Au (Fm-3m, polycrystal, 273 to 373 K): Volume at 100 °C divided by volume at 0 °C for pure gold, the unalloyed reference of a gold-silver series in which the ratio is 1.004916 at 50 at.% Ag and 1.005166 at 80 at.% Ag | measured | value 1.0044 ratio V(100 °C)/V(0 °C)